| Material | Band gap (eV) |
|---|---|
| Au2Bi | 0 |
| Au3Cu | 0 |
| Rb2Au2I6 | 1.11 |
| CuAuSe4 | 0.52 |
| NaAu(IO3)4 | 2.6 |
| Au5Al2 | 0 |